The energy gap of Cu2ZnSnS1.84Se2.16 (1.27 eV) is narrower than that of copper niobate (CuNb2O6) (1.9 eV). The energy gap in CuTlTe2 amounts to 0.9 eV. Cu2I2Se6 is a semiconductor with an energy gap of around 1.95 eV. How wide is the energy gap in Ba2ZnCu2(SeO)2? It's 2.22 eV. The energy gap of Ba3Sc1.5In0.5O5Cu2S2 (2.8 eV) is narrower than that of CuAlBr3Cl (4.39 eV). YMg2Cu9 is a metal, with no energy gap. How wide is the energy gap in Cu1.85Zn0.66Cd0.44SnS4.1? It's 1.41 eV. CuBi(PSe3)2 is a semiconductor. Its energy gap is 1.2 eV.